Ag2PbSiS4 has a band gap of approximately 1.87 eV. The band gap of Fe5Si3 is 0 eV, as it is metallic. Ba3SiO has a band gap of 0.62 eV. YSi3Ni is a metallic conductor, and has no band gap.